NdGaO3 is characterized by a gap of around 3.8 eV.

For NdZnAsO, E_g = 1.9 eV.